E_g(DyNiSb) = 0.13 eV.

Ga0.878In0.122As0.113Sb0.887 is a semiconductor with a bandgap of approximately 0.58 eV.

What is the bandgap of GaAs0.2Sb0.8? It is 0.68 eV.

The accepted value for the bandgap of antimony selenide iodide is approximately 1.7 eV.